Measured properties

[lab-measured] Y0.8Lu0.2MnO3 (P63cm, 300 K): unit cell = a = 6.121 Å, c = 11.388 Å
[lab-measured] CaGeO3 (P-1): unit cell = b = 7.554 Å
[lab-measured] Cs2NiH12Se2O14 (P21/c, 293 K): unit cell = 12.25 Å³ per atom
[lab-measured] CuCl2 (C2/m): unit cell = 21.64 Å³ per atom
[lab-measured] Li7Sn2 (Cmmm): unit cell = a = 9.8 Å, b = 13.8 Å, c = 4.75 Å, 17.84 Å³ per atom
[lab-measured] MnSbSe2Br (Pbam): unit cell = a = 10.046 Å, b = 25.994 Å, c = 3.969 Å
[lab-measured] LaBi2IO4 (P4/mmm): unit cell = a = 4.001 Å, c = 9.656 Å
[lab-measured] C2H5O2N (P21/c, 100 K): unit cell = 7.60 Å³ per atom
[lab-measured] Li8SiO6 (P63cm): unit cell = a = 5.424 Å, c = 10.626 Å, 9.03 Å³ per atom
[lab-measured] LaNi2 (F-43m, polycrystal): unit cell = a = 14.72 Å
[lab-measured] NbNiB (Cmcm): unit cell = a = 3.268 Å, b = 13.45 Å, c = 3.115 Å, 11.41 Å³ per atom
[lab-measured] C52H62Si2 (P-1, 123 K): unit cell = a = 7.7 Å, b = 8.246 Å, c = 17.916 Å
[lab-measured] H4C3N (P21/c, 296 K): unit cell = 9.21 Å³ per atom
[lab-measured] GdH5C4SN2O7 (P21/c, 293 K): unit cell = 10.60 Å³ per atom
[lab-measured] C10H4Br2N4S4 (P21/c, 296 K): unit cell = a = 11.234 Å, b = 6.05 Å, c = 11.38 Å
[lab-measured] NbCoO4 (C2/m): unit cell = a = 12.129 Å, b = 3.749 Å, c = 6.512 Å
[lab-measured] Rb2SnCl6 (Fm-3m): unit cell = a = 10.099 Å, 28.61 Å³ per atom
[lab-measured] Nd3F2Se2TaO4 (Pnma, orthorhombic La3F2Se2NbO4 type, Pnma setting, 293 K): unit cell = a = 11.207 Å, b = 3.931 Å, c = 17.786 Å
[lab-measured] Ag5Pb2O6 (P-31m, powder, hexagonal layered, Kagome silver layers): unit cell = a = 5.932 Å, c = 6.41 Å
[lab-measured] LiCu2BP2H2O10 (C2/c, 296 K): unit cell = 9.64 Å³ per atom
[lab-measured] PW6O20 (P212121): unit cell = a = 5.312 Å, b = 6.556 Å, c = 42.196 Å, 13.61 Å³ per atom
[lab-measured] C7H6N4S3 (P-1, 100 K): unit cell = 12.04 Å³ per atom
[lab-measured] SiO2 (P41212): unit cell = a = 7.464 Å, c = 8.62 Å, 13.34 Å³ per atom
[lab-measured] W0.99Nb0.01Se2 (P63/mmc): unit cell = a = 3.288 Å, c = 12.97 Å